Bandgap
- BaCuSeF: 3.0 eV
- BaZnBO3F: 5.56 eV
- Ba0.928Ca0.072Si2: 1.17 eV
- CsBa2GeS4Cl: 3.33 eV